Cr2FeSe4 (C2/m, roughly, from a cusp in the magnetisation, on a polycrystal) was studied experimentally, and its Néel temperature equals 222 K.
As measured, ErAl3 (Pm-3m, by magnetisation measurements, on a single crystal) is found to have a Néel temperature of 5.1 K.
As measured, TbGeRh (Pnma, by magnetic susceptibility, on a polycrystal) is found to have a Néel temperature of 24 K.
EuCr2As2 (I4/mmm, give or take 40, of the Cr moments, by neutron diffraction, for Cr) was studied experimentally, and its Néel temperature equals 680 K.
As measured, CuBi2O4 (P4/ncc, by neutron diffraction) is found to have a Néel temperature of 42 K.
As measured, DyPdSn (Pnma, by magnetic susceptibility) is found to have a Néel temperature of 11 K.
Ba2NaOsO6 (Fm-3m, roughly, of a canted order with a weak net moment, on a single crystal) was studied experimentally, and its Néel temperature equals 6.8 K.
K2Ni2(SO4)3 (P213, roughly, by magnetic susceptibility, on a single crystal) was studied experimentally, and its Néel temperature equals 1.1 K.